V3As is a metal, with no band gap.

The band gap of V3Pb is 0 eV, as it is metallic.

K2V3O8 is known to have a band gap of 0.5 eV.

Going from FeVO4 to KVO3, the band gap rises from 2.1 eV to 3.1 eV.

V5Si3 has a band gap of 0 eV. It is a metal.

The conduction band of YbVO4 lies around 3.79 eV above its valence band.

E_g(RbVO3) = 3.1 eV.

Consider Ca5Mg4(VO4)6, which has a band gap of about 2.59 eV.

For V3Ni, the band gap is zero.